| composition | value [mol% MgO], measured |
|---|---|
| BaTiO3 (Amm2, 295 K): Lowest MgO content at which the orthorhombic phase of BaTiO3 is found at room temperature (undoped BaTiO3 is tetragonal there); Mg doping stabilises the orthorhombic and rhombohedral phases to higher temperatures | 0.5 |